| Crystal | $E_g$ (eV) |
|---|---|
| strontium pyrovanadate | 2.97 |
| indium gallium zinc oxide | 3.5 |
| Zn2Mo3O8 | 1.9 |
| lead(IV) oxide (PbO2) | 1.7 |
| silver periodate (AgIO4) | 1.69 |
| BaNbO2N | 1.7 |
| gadolinium manganite | 1.2 |
| EuV2BiO8 | 2.64 |
| trivanadium pentoxide (V3O5) | 0.62 |
| Ba2MnO2Ag1.86Se2 | 1.18 |